formula	ordered moment (experimental) [μB]
Nd2NaRuO6 (P21/c, powder, monoclinic double perovskite, for Ru, 4 K)	1.62
U3Si6Pd20 (Fm-3m, on the 8c site, which has the larger moment, at 6 K, by neutron diffraction, on a single crystal, for U)	1.83
PuP (Fm-3m, for Pu)	0.75
Sr2CoO2Cu2Te2 (I4/mmm, powder, for Co, 1.7 K)	3.6
Nd3RuO7 (P21/m, powder, low-temperature monoclinic, for Nd, 1.5 K)	2.01
MnBi (P63/mmc, at 5 K, by neutron diffraction, on a single crystal, for Mn)	3.9
Yb3Pt4 (R-3, unsaturated, as the Néel temperature is 2.4 K, at 1.4 K, by neutron diffraction, on a powder, for Yb)	0.81
SrFe2As2 (Fmmm, orthorhombic (low temperature), for Fe)	0.94
CaFeO3 (Pnma, the larger of two Fe moments, in a spiral model, at 15 K, by neutron diffraction, on a powder, for Fe)	3.5
UAlRh (P-62m, the largest, at the Rh site in the uranium layer, by neutron scattering, for Rh)	0.28
NdMnSi2 (Cmcm, powder, for Nd, 2 K)	1.8
Cr4FeCuS8 (F-43m, powder, for Cr)	2.76